Consider Sn1.03Te, which has a band gap of 0.21 eV.

The accepted value for the band gap of CdSnP₂ is 1.17 eV.

SnB₂O₃F₂ has a 5.1 eV band gap.

The band gap in Rb₂SnCl₆ amounts to 4.42 eV.